PbGa2GeS6
Band-gap energy: 2.37 eV

La3Ge2S8I
Band-gap energy: 3.1 eV

C18H10Cl2O2S2
Band-gap energy: 2.08 eV

C26H16
Band-gap energy: 1.4 eV

C8H22N2O20
Band-gap energy: 4.01 eV

BaTeH2(OF2)2
Band-gap energy: 5.9 eV